Some typical values of the gap are 0 eV for GdMo6Se8, 2.25 eV for BiGdO3, 5.95 eV for Gd2SiO5, 0 eV for GdCo9Si4, 0 eV for GdTe, 6.4 eV for Gd3Sc2Ga3O12, 3.28 eV for Gd2MoO6, 2.66 eV for GdBrH2, 2.21 eV for GdFeO3 and 1.65 eV for GeS.